Table 3. Band gap of some solids
Material	$E_g$ (eV)
Cr2S3	0.9
CoCr2O4	2.5